Nb5Se4 is a metal ($E_g$ = 0 eV). For Bi2InNbO7, $E_g$ = 2.7 eV.